Eg(La5Cu6O4S7) = 2.0 eV. Li2La2Ti3O10 (Eg = 3.64 eV) is a wide-gap material. For LaS, the bandgap is zero. La4Se3O4 is characterized by a bandgap of 1.89 eV. Going from La2TeO6 to LaGaO3, the bandgap rises from 4.3 eV to 4.4 eV. The bandgap in La3TaO7 amounts to approximately 4.6 eV. LaAl3Pd2 is metallic, so its bandgap is 0 eV. LaH2 is a metallic conductor, and has no bandgap. What is the bandgap of GeLaPt? It has none, as it is a metal.